Ce3Sn
Band gap: 0 eV

KCuCe2S6
Band gap: 1.8 eV

Ce6Si4S17
Band gap: 2.56 eV

CeFe4P12
Band gap: 0.13 eV